Measured properties

| compound | unit cell, measured |
|---|---|
| C8H3BO2 (P-6m2) | a = 14.974 Å, c = 3.399 Å, 15.71 Å³ per atom |
| Li2CuO2 (Immm, powder, 295 K) | b = 3.674 Å |